Experimental results

composition & method & value [mol% Al] \\
\hline
Fe2O3 (R-3c): Share of Fe replaced by Al at which hematite showed no Morin transition (the change on cooling from weakly ferromagnetic to collinear antiferromagnetic order, at about 260 K in pure hematite); Al lowers the Morin temperature & experiment & 9 \\